The energy gap of B2LaRh3 is 0 eV, as it is metallic. Rh has no energy gap: it is a metal.